KC₃ is a metal (Eg = 0 eV).

How wide is the energy gap in K₂Cd₂Te₃? It's approximately 1.93 eV.

K(NiSe)₂ is metallic, so its energy gap is 0 eV.

KSbS₂ has an energy gap of about 1.67 eV.

Eg(KCaF₃) = 10.86 eV.

UIr₃ has no energy gap: it is a metal.